Take the forbidden gap of Ba5In4Te4S7 to be 2.13 eV.

Another example is Ga0.51In0.49P, with a forbidden gap of 1.9 eV.